Take the gap of CdTe to be approximately 1.48 eV.

The gap of CoGeTe is around 0.6 eV.

Take the gap of AgBiTe₂ to be approximately 0.3 eV.

The conduction band of Cs₂Te lies 3.3 eV above its valence band.

The gap of AgTe₄Au is 0 eV, as it is metallic.

ZrTe₃ is a metal, with no gap.